Rb3Bi2Br9 is a semiconductor with a band gap of 2.62 eV. The band gap in cesium copper tribromide amounts to about 1.8 eV.